Table 4. Band gap of some solids
Material	$E_g$ (eV)
osmium diboride (OsB2)	0
LuB2Ru3	0
NbRuB	0
B (β-rhombohedral)	1.56
Sr2Mg(BO3)2	7.21
iron pyroborate	3.6